Another example is Ag₈SnSe₆, with a band gap of 0.82 eV. Cu₂HgSnS₄ (E_g = 0.9 eV) is a semiconductor.